| Compound | Gap (eV) |
|---|---|
| bismuth titanate niobate (Bi3TiNbO9) | 3.1 |
| lithium hexatitanate | 3.52 |
| Ti3Se4 | 0 |
| Cs2TiAg2S4 | 2.44 |